Bandgap
- CeMo₂Si₂C: 0 eV
- Al₄SiC₄: 2.5 eV
- K₂HC₃N₃O₃: 4.94 eV
- chromium gallium carbide: 0 eV
- AgCNO: 4.0 eV
- molybdenum monocarbide (MoC): 0 eV
- C₂₆H₁₆: 1.4 eV
- dilithium carbonate (Li₂CO₃): 7.5 eV
- Ti₃GeC₂: 0 eV
- cuprous thiocyanate: 3.5 eV